Experimental results

composition & method & value [site fraction] \\
\hline
YCo5 (P6/mmm): Fraction of the 2c cobalt sites (those in the yttrium plane) occupied by Ni in YCo4Ni, where Ni replaces 20% of the Co; above the random share of 0.20, so Ni prefers 2c to 3g & experiment & 0.29 \\